YMn2O5
Band gap: 1.21 eV

CuY3GeS7
Band gap: 2.12 eV

Rh5Y
Band gap: 0 eV

LaS3Y
Band gap: 2.0 eV

IrSiY
Band gap: 0 eV

B4Ru4Y
Band gap: 0 eV

Cu3YS3
Band gap: 1.78 eV

YHg3
Band gap: 0 eV

YIn3
Band gap: 0 eV

TeY
Band gap: 0 eV